Ba4Hf1.056Zr2.944S12 possesses a band gap of 1.88 eV.

What is the band gap of zirconium monoarsenide? It has none, as it is a metal.

Ge₂Zr is a metallic conductor, and has no band gap.

Sb₂Zr₃ is a metallic conductor, and has no band gap.